MnGa₄ is a metal (Eg = 0 eV).

Take the forbidden gap of MnZnTe₂ to be 2.0 eV.